Table 1. Band gap of some solids
Material	$E_g$ (eV)
tellurium dioxide (TeO2)	3.8
tristrontium aluminate	6.3
Sb4Cl2O5	3.4
lead tetroxide	2.14
Ba8Al2IrO14	0.7
MgTi2(PO5)2	3.37
KZn2BO3Cl2	6.39
BGO	4.1
CsH3(SeO3)2	4.77
dicobalt trioxide	1.8